Values from experiment

composition & method & unit cell \\
\hline
La0.7Ca0.3MnO3 (Pnma, powder, orthorhombic perovskite, Pbnm setting) & experiment & a = 5.451 Å, b = 5.467 Å, c = 7.7 Å \\
Li4NCl (R-3m, powder) & experiment & a = 3.662 Å, c = 19.772 Å \\
C9H10N2S2 (P-1, 295 K) & experiment & 11.34 Å³ per atom \\
MgH2SO5 (C2/c) & experiment & 9.88 Å³ per atom \\
NaAlSi (P4/nmm) & experiment & a = 4.135 Å, c = 7.379 Å, 21.03 Å³ per atom \\
H2C2O (P212121, 105 K) & experiment & a = 4.778 Å, b = 9.358 Å, c = 12.443 Å, 9.27 Å³ per atom \\
Sn0.98Mg0.02O2 (P42/mnm) & experiment & a = 4.728 Å, c = 3.18 Å \\
BaNiO3 (P63/mmc) & experiment & a = 5.629 Å, c = 4.811 Å, 13.20 Å³ per atom \\
Al11Co6Si6 (P21/c, 295 K) & experiment & 13.64 Å³ per atom \\
MnO (Fm-3m) & experiment & a = 4.446 Å, 10.98 Å³ per atom \\
SrY2O4 (Pnma, powder) & experiment & a = 10.09 Å \\
Ba2TiZrO6 (Pm-3m) & experiment & a = 4.117 Å \\